Measured properties

Researchers measured Cu2C6N5H4Br (Cc, 293 K) and found that its unit cell is 11.8 Å³ per atom.

When LiWCl6 (R3, 293 K) is measured, the unit cell is a = 12.46 Å, c = 17.31 Å, 24.2 Å³ per atom.

Researchers measured Ga2S3 (Cc, 294 K) and found that its unit cell is 21.3 Å³ per atom.

Researchers measured Zn0.9Co0.1Cr2O4 (Fd-3m, cubic spinel, 295 K) and found that its unit cell is a = 8.33 Å.

When CdH8C4O6 (P21/c, 293 K) is measured, the unit cell is 10.0 Å³ per atom.

Researchers measured YAlNi0.2Cu0.8 (P-62m, 300 K) and found that its unit cell is a = 7.02 Å, c = 4.04 Å.

When Cu2Te2Br2O5 (P-4) is measured, the unit cell is a = 7.84 Å, c = 6.38 Å, 17.8 Å³ per atom.

Researchers measured C2H2O4 (P21/c, 298 K) and found that its unit cell is a = 5.33 Å, b = 6.01 Å, c = 5.45 Å.

Researchers measured TiTe3O8 (Ia-3) and found that its unit cell is a = 10.96 Å, 13.7 Å³ per atom.

When Co3P2O8 (P21/c) is measured, the unit cell is 11.2 Å³ per atom.

When GdCo5 (P6/mmm, 300 K) is measured, the unit cell is c = 3.97 Å.

Researchers measured HoAl3Pb2O8 (Pn-3m) and found that its unit cell is a = 9.42 Å, 14.9 Å³ per atom.

Researchers measured SrGe2Au2 (I4/mmm) and found that its unit cell is a = 4.51 Å, c = 10.35 Å, 21.1 Å³ per atom.

When C6H7NCl2 (P-1, 133 K) is measured, the unit cell is 10.8 Å³ per atom.

When CaPH5O6 (Cc, 175 K) is measured, the unit cell is 9.4 Å³ per atom.

Researchers measured Bi2Te (P-3m1, powder) and found that its unit cell is a = 4.47 Å.